The band gap of Bi4BrI3O4 is approximately 1.78 eV.

With a band gap of 2.31 eV, LaCuOTe is a semiconductor.

With a band gap of about 1.2 eV, Sm2CuO4 is a semiconductor.

The valence and conduction bands of YTaN2O are separated by 2.1 eV.